Reported measurements

## Zr2Co (I4/mcm, polycrystal): Energy of the low-lying optical phonon, as the main Einstein term fitted to the measured lattice heat capacity, with all the Co of Zr2Co replaced by Ni, i.e. Zr2Ni (8.74 meV in Zr2Co)
Experimental results
value: 7.67 meV

## P (Cmce, nanostructure, 2 layers): Work function of the gold substrate minus that of a two-layer black phosphorus sheet lying on it (positive means the sheet's is lower); 536 ± 6 meV, against 693 meV for thick flakes, so the work function rises on thinning
Experimental results
value: 536 meV